Reported measurements

| compound | unit cell, lab-measured |
|---|---|
| SrPrFeRuO6 (Pnma, 300 K) | c = 5.548 Å |
| Sr3CoSb2O9 (Immm) | a = 5.641 Å, b = 5.661 Å, c = 7.983 Å |
| LaPdO3 (Pnma) | a = 5.85 Å, b = 7.867 Å, c = 5.59 Å, 12.86 Å³ per atom |
| CsK2Sb (Fm-3m, film) | a = 8.61 Å |